The band gap is 0 eV for ScV6Sn6, 3.1 eV for lithium metavanadate, 0 eV for OsV3 and 2.09 eV for zinc metavanadate (ZnV2O6).